| Material | E_g (eV) |
|---|---|
| Pb0.8Sn0.2S | 1.22 |
| Pb2Nb2Se4O15 | 3.15 |